The accepted value for the band gap of K2ZnSn2Se6 is 1.71 eV. K6CdTe4 is a semiconductor. Its band gap is about 2.51 eV.